What is the band gap of Ge3Bi2Te6? It is 0.24 eV.

The band gap of Mn5Ge3 is 0 eV, as it is metallic.

PtGe2 has a band gap of 0 eV. It is a metal.

HgEuGeSe4 is a semiconductor. Its band gap is around 1.97 eV.

What is the band gap of MnFeCoGe? It has none, as it is a metal.

Li2CdGeS4 is a wide-gap material whose band gap is around 3.15 eV.

UFe2Ge2 is metallic, so its band gap is 0 eV.

Na2Ga2GeS6's band gap is approximately 3.29 eV.

For Ca3Ge13Rh4, the band gap is zero.

The band gap of Sr3Ge2O4Se3 is 2.96 eV.